Band gap
- YbS: 1.0 eV
- Sr2GaO3CuS: 2.43 eV
- Ba2ThS6: 2.46 eV
- PrSF: 2.6 eV
- LaS3Y: 2.0 eV
- CuLaPbS3: 1.5 eV